NaCl (Fm-3m, at 600 nm) by measurement -> refractive index 1.5434
Tl3AsSe3 (R3m, at 5260 nm, in the basal plane) by measurement -> refractive index 3.321
NaOCN (R3m, powder, at 589 nm, along c) by measurement -> refractive index 1.629
NaCu2H3(SO5)2 (C2/m, at 589 nm, greatest principal value) by measurement -> refractive index 1.714